Ti2In5 is a metallic conductor, and has no band gap. Tl2InGaTe4 possesses a band gap of 0.88 eV. The band gap of CaAuIn2 is 0 eV, as it is metallic. For Nd4InSbS9, $E_g$ = 2.12 eV. UNi2In is a metal ($E_g$ = 0 eV). The accepted value for the band gap of In8S2.82Te12.18 is around 1.12 eV.